Experiment gives MoSCl3 (C2/c, 293 K) a unit cell of 23.46 Å³ per atom.

Experiments find that Pb2CoTeO6 (R-3, powder, rhombohedral ordered double perovskite, hexagonal setting, 295 K) has a unit cell of a = 5.678 Å.

Experiment gives H2C2O (P-1, 296 K) a unit cell of 9.52 Å³ per atom.

Experiments find that LuGa0.32Si1.43 (Cmcm, 120 K) has a unit cell of a = 3.968 Å, b = 28.479 Å, c = 3.814 Å.

Experiments find that Sb2Te (P-3m1) has a unit cell of a = 4.272 Å, c = 17.633 Å.

Experiments find that RbHgSbSe3 (P21/c) has a unit cell of a = 7.758 Å, b = 11.234 Å, c = 8.849 Å.

Experiments find that C29H23OP (Cc, 273 K) has a unit cell of 10.57 Å³ per atom.

Experiments find that NbCoSn (F-43m, polycrystal) has a unit cell of a = 5.953 Å.

Experiment gives Si2Ni5P3 (Pbca) a unit cell of a = 4.932 Å, b = 34.14 Å, c = 5.941 Å, 12.50 Å³ per atom.

Experiment gives CaCuP0.7As0.3 (P63/mmc) a unit cell of a = 4.099 Å, c = 7.831 Å.

Experiment gives ScV0.9P0.1O4 (I41/amd) a unit cell of a = 6.759 Å, c = 6.088 Å.

Experiments find that HoTe2ClO5 (P-1) has a unit cell of 16.47 Å³ per atom.

Experiments find that NaLi2Mo2P3O14 (C2/c) has a unit cell of 12.22 Å³ per atom.

Experiments find that V3As2 (P4/m) has a unit cell of a = 9.413 Å, c = 3.336 Å, 14.78 Å³ per atom.

Experiment gives CsNO2 (P3121, powder) a unit cell of a = 5.867 Å, c = 7.83 Å.

Experiment gives SmIr2Si2 (P4/nmm, powder, high-temperature phase, CaBe2Ge2 type, 300 K) a unit cell of a = 4.122 Å, c = 9.823 Å.